Laboratory data

compound & method & optical gap [eV] \\
\hline
La2MoO6 (I41/acd, at an unstated temperature, by reflection spectroscopy, on a powder) & experiment & 3.65 \\
BaScCuS3 (Cmcm, at an unstated temperature, by diffuse reflectance, on a powder) & experiment & 2.06 \\
SiO2 (P3221, the onset of absorption, not the exciton's peak, at 80 K, by optical absorption, on a single crystal) & experiment & 8.5 \\
In2Te3 (F-43m, an indirect gap, from a Tauc plot, at an unstated temperature, by spectroscopic ellipsometry, on a polished bulk sample) & experiment & 1.03 \\
P2Pd3S8 (P-3m1, nanostructure, 2 layers, UV-Vis absorption onset) & experiment & 2.57 \\
Li2CO3 (C2/c, roughly, between 7.1 and 7.6 eV by the onset's assumed shape, at 295 K, by reflection electron energy loss spectroscopy) & experiment & 7.5 \\
RbI (Fm-3m, lowest absorption peak) & experiment & 5.7 \\
Cu0.22Bi2Se3 (R-3m, doped, reflectance and ellipsometry, 295 K) & experiment & 0.67 \\
BaCu2Se2 (Pnma, roughly, at room temperature, by optical transmission and diffuse reflectance, on a polycrystal) & experiment & 1.8 \\
C16H8Br2N2O2 (P21/c, film, 20 nm, UV-vis absorption) & experiment & 1.71 \\
CsCu2Br3 (Cmcm, powder, photoluminescence excitation peak at room temperature) & experiment & 3.89 \\
Mo0.91W0.09Te2 (P63/mmc, nanostructure, 1 layer, room-temperature reflection contrast) & experiment & 1.1 \\